Another example is GdV2BiO8, with a band gap of around 2.6 eV. BiRu has a band gap of 0 eV. It is a metal. E_g(Bi2S3) = 1.3 eV. HoBi is metallic, so its band gap is 0 eV.